Reported measurements

## LaCoO3 (R-3c, powder)
Experimental results
Poisson's ratio: 0.32

## La (P63/mmc, polycrystal, 295 K)
Experimental results
Poisson's ratio: 0.28

## Y0.95Ca0.05CrO3 (Pnma, 295 K)
Experimental results
Poisson's ratio: 0.25

## HfC (Fm-3m, polycrystal, 95% dense, 298 K)
Experimental results
Poisson's ratio: 0.17

## Ti2Zr3C2N3 (Fm-3m)
Experimental results
Poisson's ratio: 0.22

## Ge (Fd-3m)
Experimental results
Poisson's ratio: 0.21

## Fe2O3 (R-3c, 298 K)
Experimental results
Poisson's ratio: 0.31

## Mn2SiO4 (Pnma, 295 K)
Experimental results
Poisson's ratio: 0.32

## Cu2Ga0.05Ge0.95Se3 (Imm2, 295 K)
Experimental results
Poisson's ratio: 0.22

## KBr (Fm-3m)
Experimental results
Poisson's ratio: 0.28

## Eu2O3 (C2/m, polycrystal, 94% dense)
Experimental results
Poisson's ratio: 0.26

## Ti2AlC (P63/mmc, 300 K)
Experimental results
Poisson's ratio: 0.17

## Ti3AlCN (P63/mmc, 300 K)
Experimental results
Poisson's ratio: 0.21

## Cu (Fm-3m)
Experimental results
Poisson's ratio: 0.35